Researchers measured MnBC5Cl2O5 (Fdd2, 173 K) and found that its unit cell is a = 6.776 Å, b = 23.778 Å, c = 12.024 Å, 17.30 Å³ per atom. Researchers measured Cs2LiMnC6N6 (Fm-3m) and found that its unit cell is a = 10.667 Å, 18.96 Å³ per atom. When KB2H3O5 (P-1, 296 K) is measured, the unit cell is 10.28 Å³ per atom. Researchers measured K2TeO4 (Pnma) and found that its unit cell is a = 7.9 Å, b = 6.25 Å, c = 10.5 Å, 18.52 Å³ per atom. Researchers measured Gd0.75Y0.25VO4 (I41/amd) and found that its unit cell is a = 7.164 Å, c = 6.315 Å. When KSnS2 (R-3m) is measured, the unit cell is a = 3.67 Å, c = 25.61 Å, 24.89 Å³ per atom. When MoS0.8Se1.2 (P63/mmc) is measured, the unit cell is c = 12.749 Å. When Ba4LiMo2N7 (P2/c) is measured, the unit cell is 18.27 Å³ per atom. Researchers measured UNi2 (P63/mmc) and found that its unit cell is a = 4.97 Å, c = 8.253 Å. When NbAu2 (P6/mmm) is measured, the unit cell is a = 4.63 Å, c = 2.73 Å, 16.89 Å³ per atom. When C6H9O4I (P212121, 120 K) is measured, the unit cell is a = 6.064 Å, b = 10.697 Å, c = 11.733 Å, 9.51 Å³ per atom. Researchers measured FeS2 (Pa-3, 143 K) and found that its unit cell is a = 5.414 Å. When TiN (Fm-3m) is measured, the unit cell is a = 4.235 Å, 9.49 Å³ per atom. When Ca3Al2Si3O12 (Ia-3d, 298 K) is measured, the unit cell is a = 11.846 Å, 10.39 Å³ per atom. When USiAu (P-6m2) is measured, the unit cell is a = 4.195 Å, c = 3.972 Å, 20.18 Å³ per atom. When ThB4Mo (Cmmm) is measured, the unit cell is a = 7.481 Å, b = 9.658 Å, c = 3.771 Å, 11.35 Å³ per atom. Researchers measured Na2VFeF7 (C2/c) and found that its unit cell is 13.06 Å³ per atom. When TlSbP2Se6 (P21, powder, 293 K) is measured, the unit cell is c = 9.985 Å. Researchers measured K2SeO4 (Pnma) and found that its unit cell is a = 7.66 Å, b = 6 Å, c = 10.47 Å, 17.19 Å³ per atom. Researchers measured Pb0.85Ba0.15TiO3 (P4mm) and found that its unit cell is c = 4.134 Å. Researchers measured KBF4 (Pnma) and found that its unit cell is a = 8.674 Å, b = 5.496 Å, c = 7.032 Å, 13.97 Å³ per atom. When MgCu2TeO12 (P-31m) is measured, the unit cell is a = 5.316 Å, c = 9.719 Å, 14.87 Å³ per atom. When Ba3Ge2N2 (P21/m) is measured, the unit cell is 25.83 Å³ per atom. When Pr2MgSnO6 (P21/c, polycrystal, 293 K) is measured, the unit cell is b = 5.723 Å.